formula	value (experimental) [cm-1/GPa]
InN (P63mc, film, wurtzite): A1(TO), hydrostatic pressure	4.3
Zn(GaSe2)2 (I-4, 295 K): Initial slope of the frequency of the highest transverse optical Raman mode (259.0 cm-1, mixed E and B symmetry) with hydrostatic pressure (not shear), the linear term of a quadratic fit; positive means the mode stiffens on compression	5.3
La2Zr2O7 (Fd-3m, powder): Pressure slope of the Raman mode at 495 cm-1 (F2g in the authors' assignment) below about 5 GPa at room temperature; positive means the frequency rises with pressure; uncertainty 0.3	3.2
C (Fd-3m): Linear shift of the first-order Raman (zone-centre optical) phonon frequency with hydrostatic pressure, fitted up to 27 GPa at room temperature; positive means the frequency rises under compression	2.87
BiTeCl (P63mc, hexagonal layered low-pressure phase): E2 (third), linear coefficient at zero pressure	4.6
C2H6O6 (P21/c, powder): Pressure slope dν/dP of the Raman C=O stretching mode at 1740 cm-1 in α-oxalic acid dihydrate, from ambient pressure to 2 GPa (phase I); negative means softening under compression	-5.05
CuFeO2 (R-3m, rhombohedral delafossite): A1g, linear term of quadratic fit in phase I	4.72
HfS2 (P-3m1, 295 K): Linear pressure coefficient of the Raman peak at 325.5 cm-1, assigned to the A2u(LO) phonon, of bulk 1T-HfS2 on compression of the low-pressure phase at room temperature (positive = stiffens)	2.63
Zn0.84Fe0.16Se (F-43m, zinc-blende (B3), 298 K): Fe TO local mode, linear coefficient at zero pressure	6.14
Cd(GaS2)2 (I-4): Zero-pressure slope dω/dP of the A Raman mode at 309.9 cm-1 under hydrostatic pressure (positive: frequency rises on compression)	5
C2H6O6 (P21/c, powder): Pressure slope dν/dP of the lower infrared water O-H stretching mode at 3448 cm-1 in α-oxalic acid dihydrate, from ambient pressure to 2 GPa (phase I); negative means softening under compression	-36.2
Sb2S3 (Pnma, powder, 295 K): Linear coefficient, at zero pressure, of the 102 cm-1 Ag Raman mode's frequency under hydrostatic pressure (not uniaxial stress); negative means softening on compression	-0.005
ZrSiO4 (I41/a, polycrystal): Hydrostatic pressure slope of the reidite Bg Raman mode at 349 cm-1 (ambient), linear fit above 10 GPa at room temperature (intercept 364.8 cm-1; the slope is steeper below 10 GPa); positive means stiffening under compression	1.9
Y2O3 (Ia-3, nanostructure): Linear pressure coefficient of the highest Raman mode of cubic Y2O3 (Fg, 592.4 cm-1 at zero pressure) in 37 nm particles; positive means the frequency rises with pressure	4.78
TiClO (Pmmn, 295 K): Rate at which the optical charge gap of TiOCl (about 2 eV, from the extrapolated absorption edge) falls under quasi-hydrostatic pressure, not biaxial strain, in the linear range below about 8 GPa at room temperature; approximate, and a positive number means the gap narrows on compression	240
Bi2Te3 (R-3m, alpha, rhombohedral tetradymite, 300 K): A1g(1), at room pressure	3.71
CdAl2S4 (I-4, 295 K): Linear pressure coefficient dω/dP at zero pressure (quadratic fit) of the B Raman mode at 294.1 cm-1 (TO and LO unresolved); positive means it stiffens under hydrostatic compression	5.34
GaN (P63mc, 295 K): Linear shift of the A1(LO) Raman mode of wurtzite GaN (739.2 cm-1 at ambient pressure) per GPa of hydrostatic pressure, up to 16 GPa at room temperature; positive means the mode stiffens on compression	3.53